With a band gap of 0.72 eV, Cu3YTe3 is a semiconductor. The accepted value for the band gap of Y0.667Cu3Ti4O12 is 1.8 eV.